formula & method & value [W/(m K)] \\
\hline
ZrN (Fm-3m, film, 295 K): Minimum, against period, of the room-temperature cross-plane thermal conductivity of ZrN/ScN multilayers with (001) interfaces, not (110). It is reached at a period of about 6 nm and is about 2.7 times lower than the mean lattice conductivity of ZrN and ScN films & experiment & 5.25 \\
SiC (P63mc, 6-layer polytype, in the basal plane, 300 K): Thermal conductivity in the basal plane at 300 K of the 6H polytype of SiC (P63mc), lower than the 415 W/(m K) of the 4H polytype in the same study & experiment & 390 \\
CdSe (P63mc, nanostructure, 300 K): Thermal conductivity at 300 K of CdSe in the zinc blende phase instead of wurtzite: single-crystal nanoribbon 485 nm wide and 195 nm thick, along <100>, contact resistance not subtracted (wurtzite nanoribbons about 340 nm by 173 nm gave 3.6 W/(m K) along [001] in the same work; bulk wurtzite is quoted as 9 W/(m K)) & experiment & 18.8 \\
Sr2TiO4 (I4/mmm, film, 200 nm, along c, 295 K): Room-temperature thermal conductivity along c of epitaxial (001) Sr2TiO4 films on LSAT, with a compressive biaxial in-plane misfit of about 0.4%; the films span 2.8 to 3, probably lowered by planar faults, and no unstrained sample was measured & experiment & 2.9 \\
Mg2SiO4 (Fd-3m, polycrystal, 295 K): Lattice thermal conductivity of nominally dry iron-bearing ringwoodite compressed to 20 GPa, at room temperature (the value at that pressure, not a change) & experiment & 9.54 \\